Table 1. Band-gap energy of some solids
Material	E_g (eV)
LaRu₂	0
LaCoAsO	0